Ti3GeC2 (P63/mmc, powder, along a): Initial slope of the relative lattice constant a/a0 with quasi-hydrostatic pressure (not biaxial strain): linear term of a quadratic fit over 0-51 GPa at room temperature; negative means a shrinks under compression | measured | value -0.0016 per GPa